Table 1. Energy gap of some solids
Material	$E_g$ (eV)
Na₃BiO₄	2.61
Pb₄(BO₃)₂SO₄	3.65
CsTe₂O₆	1.36
Li₂Nd₂Ti₃O₁₀	3.65
TiSnO₃	1.82
La₂NiO₄	4.0